CuBi2O4 possesses a bandgap of 1.75 eV. Cu2O possesses a bandgap of 2.1 eV. With a bandgap of 2.21 eV, CuAl0.5Ga0.5Se2 is a semiconductor. CuSSe is a metal (Eg = 0 eV). Another example is KCuCe2S6, with a bandgap of around 1.8 eV. K3Cu3Th2S7 is characterized by a bandgap of 2.49 eV. The accepted value for the bandgap of Cu3LuS3 is about 1.5 eV. CuHgSCl's bandgap is 1.52 eV. The bandgap of BaCuTeF is 2.3 eV. Ba3Sc0.5In1.5O5Cu2S2 has a 2.09 eV bandgap.